For Ta3Au, the band gap is zero.

For NaAu(IO3)4, the band gap is 2.6 eV.